The energy gap of Cs2PdBr6 is 1.6 eV. Eg(Cs2In2Cl6) = 3.0 eV. The conduction band of CsCdYSe3 lies 2.54 eV above its valence band. The energy gap of CsInTe2 is around 2.16 eV.